It takes 0.73 eV to lift an electron across the energy gap of AgTe. Consider GaTe0.65Se0.35, which has an energy gap of 1.8 eV.